Cs₄GeP₄S₁₂
Band gap: 3.1 eV

Cs₂SnGeBr₆
Band gap: 1.9 eV